| Material | Band gap (eV) |
|---|---|
| PrLuSe3 | 1.56 |
| HfSe2 | 1.13 |
| BaV2SeO8 | 2.13 |
| Y4Ti(SeO)4 | 0.32 |